Bi2Te1.6S1.4
Band gap: 0.2 eV

Cu0.65Ga0.615Ge0.375S2
Band gap: 2.36 eV

Na₂Ga₂SiS₆
Band gap: 3.93 eV

ZnS0.5Te0.5
Band gap: 2.36 eV